What is the band gap of Cu1.95Zn1.00Ge0.37Si0.64Se4? It is 1.78 eV.

Cu6Ge6O24H12 is known to have a band gap of around 3.76 eV.

Ti3GeC2 is a metallic conductor, and has no band gap.

How wide is the band gap in Ge30P16Te8? It's 0.62 eV.